Fe (Fm-3m, film): Spin moment per Fe atom in the ferromagnetic high-spin state of fcc-type Fe (2-4 monolayer films on Cu(001), tetragonally expanded) by measurement -> value 2.8 muB
Sr2RuO4 (I4/mmm): Approximate amplitude of the ordered moment per Ru/Fe site (along c, not the Fe atom's own moment) in the commensurate antiferromagnetic spin-density wave, wave vector (0.25 0.25 0), of Sr2RuO4 with 5% of the Ru replaced by Fe by measurement -> value 0.4 muB
SrCoO3 (Pm-3m): Magnetic moment per formula unit (one Co) at 0 K in the ferromagnetic state (Co spins parallel) by measurement -> value 2.1 muB
LaCrO3 (Pnma, powder): Ordered moment per Cr atom in G-type antiferromagnetic orthorhombic LaCrO3 under 2.17 GPa of pressure, extrapolated to 0 K with a Brillouin function by measurement -> value 3 muB
CrAs (Pnma, powder, 4 K): Ordered Cr moment in helimagnetic CrAs compressed by 0.82 GPa of hydrostatic pressure (not biaxial strain), at 4 K; 1.724 muB at ambient pressure by measurement -> value 1.24 muB
MnCu2Sn (Fm-3m): Total saturation moment of Cu2MnSn in its ferromagnetic state (Mn spins parallel), per formula unit, which holds one Mn atom by measurement -> value 4.11 muB
MnTe (P63/mmc, powder, 250 K): Ordered Mn moment of MnTe at 250 K under 0.5 GPa hydrostatic pressure: 3.21 +/- 0.08 muB, against 3.12 muB at ambient pressure and 250 K (thermally reduced, not the saturation value) by measurement -> value 3.21 muB
Rh (Fm-3m, film): Layer-averaged magnetic moment per Co atom in sputtered Co/Rh (001) multilayers with Rh layers 0 to 4 Å thick, largely unchanged from bulk Co (Co and Rh layers not stated to be equally thick) by measurement -> value 1.7 muB
SrCu2O3 (Cmmm): Spontaneous staggered (antiferromagnetic) Cu moment in the region midway between impurities, in the impurity-induced ordered state of Ni-doped SrCu2O3 (samples with 1-3% Ni on Cu); one approximate value reported for Ni- and Zn-doped samples alike, the moment varying in space nearer the impurity by measurement -> value 0.041 muB
Sb2Te3 (R-3m, 2 K): Saturation moment per Cr atom at 2 K in ferromagnetic Sb1.969Cr0.031Te3 (Cr content uncertain, x = 0.031 +/- 0.014) by measurement -> value 3.5 muB
ScFeGe (P-62m, 4 K): Ordered magnetic moment per formula unit (one Fe atom) in the helical ground state of ScFeGe, wavevector (0 0 0.193), with the moments lying in the ab plane by measurement -> value 0.53 muB
Sr(CoAs)2 (I4/mmm, 2 K): Saturation moment per transition-metal atom at 2 K, extrapolated from high field to zero field, with 30% of Co replaced by Ni, where no magnetic order is found down to 1.8 K by measurement -> value 0.048 muB
Mn3Ge (P63/mmc, powder, 300 K): Ordered moment per Mn atom at 300 K under 4.7 GPa of hydrostatic pressure, where the order is refined as collinear ferromagnetic along c (uncertainty 0.1 muB) by measurement -> value 1.8 muB
Al(FeB)2 (Cmmm, powder, 8 K): Ferromagnetic component along a of the ordered moment per Fe/Mn site at base temperature, with Mn on 19% of the Fe sites; 1.30 muB without Mn by measurement -> value 1.07 muB
BaMnF4 (Cmc21): Ordered moment of one Mn2+ ion in the antiferromagnetic state of BaMnF4 (below 26 K), with the spin axis about 9 degrees from the long b axis by measurement -> value 4.8 muB